Band gap
- CuCd2InSe4: 1.05 eV
- Tl0.9In0.9Sn0.1Se2: 1.66 eV
- AgIn5Te8 (alloy): 0.99 eV
- BaIn2Se4: 2.62 eV